Laboratory data

[lab-measured] CdS (F-43m): Slope of the cubic lattice constant with S fraction x in Te-rich zincblende CdSxTe1-x (x = 0 to about 0.2, starting from 6.477 A at CdTe); negative means the lattice shrinks as S replaces Te, so it expands as Te replaces S: value = -0.657 A per unit S fraction